Table 9. Bandgap of some solids
Material	E_g (eV)
AgGaGe₂Se₆	2.15
Ni₃Ga	0
gallium monosulfide (GaS)	2.5
CuAl0.5Ga0.5Se2	2.21
GaZr₂	0
Ti₃GaO	0